Some typical values of the band gap are 2.53 eV for TlPb₂Br₃I₂, 1.5 eV for BiSeBr, 2.7 eV for HgIBr, 0.6 eV for Te₂Br, 4.1 eV for CsPb2Cl3.57Br1.43 and 0.22 eV for BiBr.